Band gap
- YRh₄B₄: 0 eV
- V₃B₂: 0 eV
- BaSrTa₂(NO₂)₂: 1.95 eV
- BaCu₃InS₄: 2.02 eV